Table 2. Gap of some solids
Material	$E_g$ (eV)
Al0.2Ga0.8Sb	0.94
AgAlP2Se6	2.42
copper aluminum diselenide	2.67
triiron aluminide	0
CuGa0.3Al0.7O2	2.1
Al4SiC4	2.5